Band gap
- C₇H₈N₂O₂: 2.49 eV
- Ca6Sb0.94Bi1.06N2: 1.1 eV
- CeN: 0 eV
- SrSi₆N₈: 3.6 eV